Experimental results

| compound | value [A^3], lab-measured |
|---|---|
| RbAlF4 (P4/mbm, powder): Cell volume (one formula unit) of the untilted P4/mmm phase of RbAlF4, stable above 553 K | 84.4 |
| TiB2 (P6/mmm, film): Measured unit cell volume (one formula unit) of a TiB2 coating with Al on about 12% of the Ti sites (Ti0.29Al0.04B0.67, 4 at.% Al); an absolute volume, which falls as more Al is added | 25.646 |